Laboratory data

compound, source, unit cell
"Sn15Os3O14 (Cm, 293 K)", lab-measured, 16.86 Å³ per atom
Ba0.977Sr0.027V1.013Si1.985O7 (Cmcm), lab-measured, "a = 5.355 Å, b = 15.249 Å, c = 7.094 Å"
YbPt3 (Pm-3m), lab-measured, "a = 4.081 Å, 16.99 Å³ per atom"
"Eu0.851Ba0.149O (Fm-3m, rock salt)", lab-measured, a = 5.203 Å
"CH2ClF (P21, powder, 30 K)", lab-measured, "a = 6.768 Å, b = 4.148 Å, c = 5.021 Å"
"SrTl2 (P63/mmc, powder)", lab-measured, "a = 5.074 Å, c = 8.217 Å"
Ba3La2C5O15F2 (C2/m), lab-measured, 13.46 Å³ per atom
"GdTa7O19 (P-6c2, 100 K)", lab-measured, "a = 6.209 Å, c = 19.909 Å"
"Tb3CoGaS7 (P63, powder)", lab-measured, c = 6.079 Å
"NbPO5 (P4/n, 298 K)", lab-measured, "a = 6.39 Å, c = 4.106 Å, 11.97 Å³ per atom"
V2O5 (Pmn21), lab-measured, "a = 11.503 Å, b = 4.369 Å, c = 3.557 Å, 12.77 Å³ per atom"
TiO (C2/m), lab-measured, c = 5.85 Å